What is the band gap of Pb14As6S23? It is 1.38 eV.

Eg(Tl4PbI6) = 2.35 eV.

Pb3Sb8S15 possesses a band gap of 1.6 eV.

What is the band gap of PbSb? It has none, as it is a metal.

With a band gap of around 3.0 eV, Pb2Ti4O9F2 is a semiconductor.

With a band gap of 3.15 eV, Pb2Nb2Se4O15 is a wide-gap material.

RbPb2Br5 has a wider band gap (3.51 eV) than PbVO2(SeO3)F (2.69 eV).

For lead monotelluride (PbTe), the band gap is around 0.31 eV.

Eg(lead selenide (PbSe)) = 0.27 eV.